compound	value (lab-measured) [eV per unit x]
CdTe (F-43m, 77 K): Slope dE0/dx of the band-edge reflectivity maximum E0 of Cd1-xFexTe with Fe fraction x on the Cd site, for x up to 0.05 at 77 K (positive means Fe widens the gap; E0 is 1.575 eV at x = 0)	1.44